Experimental results

NdTl (Pm-3m) was studied experimentally, and its unit cell equals a = 3.848 Å, 28.49 Å³ per atom.
As measured, UTi2O6 (C2/m) is found to have a unit cell of 12.45 Å³ per atom.
TaFeSi (Pnma, powder) was studied experimentally, and its unit cell equals b = 3.712 Å.
CuAlS2 (I-42d) was studied experimentally, and its unit cell equals a = 5.31 Å, c = 10.42 Å.